| Crystal | Band gap (eV) |
|---|---|
| YbPd | 0 |
| CsYbZnS3 | 2.61 |
| YbMnO3 | 1.35 |
| LaYbS3 | 1.6 |
| YbIn5Co | 0 |
| YbB6 | 0.3 |